{"formula": "CoHgSb2H18C6S5N4 (P-1, 296 K)", "source": "measured", "unit cell": "11.86 Å³ per atom"}
{"formula": "Al4Bi2O9 (Pbam, 300 K)", "source": "measured", "unit cell": "a = 7.725 Å, b = 8.116 Å, c = 5.698 Å, 11.91 Å³ per atom"}
{"formula": "SmCuSeF (P4/nmm)", "source": "measured", "unit cell": "a = 4.058 Å, c = 8.813 Å"}
{"formula": "Ti4O7 (P-1)", "source": "measured", "unit cell": "10.59 Å³ per atom"}